Table 3. Bandgap of some solids
Material	E_g (eV)
Ta0.5Hf0.5N0.5O1.5	2.27
AgNb0.35Ta0.65O3	3.0
KTaN2	2.5
sodium tantalum oxide (NaTaO3)	4.0
TbMn2O5	1.4
Tb4Ti(SeO)4	0.33